V3Re is a metal (E_g = 0 eV).

The band gap of ReSeS is 1.39 eV.

The band gap of Re2B is 0 eV, as it is metallic.

What is the band gap of Re? It has none, as it is a metal.

Al6Re has a band gap of 0 eV. It is a metal.

With a band gap of 1.58 eV, Re6Se8Cl2 is a semiconductor.

How wide is the band gap in Rb2TiCu2S4? It's about 2.19 eV.

Going from Rb3Sb to RbCdCO3F, the band gap rises from 1.0 eV to 5.35 eV.

Consider Rb7NbAs4, which has a band gap of 1.8 eV.